{"formula": "KAlSi3O8 (P-1, powder): slope of the unit-cell volume (C-1 cell, four formula units) with temperature, 22 to 969 degC", "source": "experimental", "value [A^3/K]": 0.013409}